Reported measurements

When C19H16N2O4 (P1, 298 K) is measured, the unit cell is 9.48 Å³ per atom.
Researchers measured H5C6NO3 (P21, 298 K) and found that its unit cell is 10.30 Å³ per atom.
Researchers measured SnPbSe2 (Fm-3m) and found that its unit cell is a = 6.06 Å.
When C14H8S2 (P21/c, 123 K) is measured, the unit cell is a = 11.809 Å, b = 5.854 Å, c = 7.96 Å.
When SrTl2Pd (Cmcm, 273 K) is measured, the unit cell is a = 4.496 Å, b = 11.008 Å, c = 8.148 Å, 25.20 Å³ per atom.
Researchers measured Sr3AgIrO6 (R-3c, K4CdCl6-type, hexagonal setting, 300 K) and found that its unit cell is a = 9.6 Å, c = 11.903 Å.
When NiFe2(PO4)2 (P21/c, powder, 295 K) is measured, the unit cell is a = 5.99 Å, b = 4.732 Å, c = 10.363 Å.
Researchers measured Sb3Br2F16 (C2/c) and found that its unit cell is 17.82 Å³ per atom.
When Ta2NiS5 (Cmcm, orthorhombic layered Cmcm) is measured, the unit cell is b = 12.11 Å.
When Ba7MnFe6F34 (C2/m) is measured, the unit cell is 15.23 Å³ per atom.
Researchers measured La2Co3 (Cmce) and found that its unit cell is a = 4.853 Å, b = 10.35 Å, c = 7.801 Å, 19.59 Å³ per atom.
When Ba2HgS5 (Pnma, 293 K) is measured, the unit cell is a = 12.19 Å, b = 8.677 Å, c = 8.371 Å, 27.67 Å³ per atom.
Researchers measured Mg4P6SN12 (I-43m) and found that its unit cell is a = 8.286 Å, 12.37 Å³ per atom.
When LaBaNiNbO6 (Fm-3m) is measured, the unit cell is a = 8.032 Å.
Researchers measured Te0.923Se0.077 (P3121, nanostructure) and found that its unit cell is a = 4.454 Å, c = 5.874 Å.
When TaRh3 (Pm-3m) is measured, the unit cell is a = 3.86 Å, 14.38 Å³ per atom.
When Sm4Bi2O (I4/mmm) is measured, the unit cell is a = 4.923 Å, c = 17.558 Å.
When In0.927Te (Fm-3m) is measured, the unit cell is a = 6.126 Å.
When KTb2CuS4 (Cmcm, 153 K) is measured, the unit cell is a = 3.968 Å, b = 13.424 Å, c = 13.71 Å.
Researchers measured Eu(BO2)3 (C2/c) and found that its unit cell is c = 6.283 Å.
Researchers measured Nb3Ga (Pm-3n) and found that its unit cell is a = 5.163 Å.
When Zr0.992Hf0.008SiO4 (I41/amd) is measured, the unit cell is c = 5.982 Å.
When NaHoNiWO6 (P21, 300 K) is measured, the unit cell is 11.34 Å³ per atom.
Researchers measured ZrVGe (I4/mmm) and found that its unit cell is a = 3.75 Å.
Researchers measured Cu3PS4 (Pmn21) and found that its unit cell is a = 7.282 Å, b = 6.339 Å, c = 6.075 Å, 17.52 Å³ per atom.
Researchers measured CaMnO3 (Pnma, powder) and found that its unit cell is a = 5.279 Å, b = 7.444 Å, c = 5.258 Å.
Researchers measured TiTl2Ge3O9 (P63/m) and found that its unit cell is a = 6.99 Å, c = 10.267 Å, 14.48 Å³ per atom.
Researchers measured V2H2O5 (C2/m, nanostructure) and found that its unit cell is a = 12.208 Å, b = 2.997 Å, c = 4.84 Å.
When CaCrF6 (R-3) is measured, the unit cell is a = 5.336 Å, c = 14.153 Å, 14.54 Å³ per atom.
When Cr3Se4 (C2/m) is measured, the unit cell is c = 6.299 Å.
When UMn2Ge2 (I4/mmm, powder, ThCr2Si2-type tetragonal, 300 K) is measured, the unit cell is a = 3.993 Å, c = 10.809 Å.
When VAgO3 (C2/c) is measured, the unit cell is 14.08 Å³ per atom.